Take the band gap of YZnAsO to be approximately 1.9 eV.

YCo₃B₂ is a metallic conductor, and has no band gap.

Y₂C₂Cl₂ is a metal (E_g = 0 eV).

The band gap of Pb₃Y is 0 eV, as it is metallic.

CuY₃GeS₇ is a semiconductor. Its band gap is about 2.12 eV.

Y₂PdGe₃ is a metallic conductor, and has no band gap.

Consider LaS₃Y, which has a band gap of 2.0 eV.

E_g(Ba₃Y₄O₉) = 5.59 eV.

The band gap of YFe₂SiC is 0 eV, as it is metallic.

With a band gap of about 2.54 eV, CsCdYSe₃ is a semiconductor.